Laboratory data

Task: give the experimental result for CH4N2S (Pnma, 293 K).
Answer: elastic constant C33 15 GPa